{"formula": "In (I4/mmm, on a bulk sample)", "source": "experimental", "superconducting temperature [K]": 3.4}
{"formula": "IrGe (Pnma)", "source": "experimental", "superconducting temperature [K]": 4.7}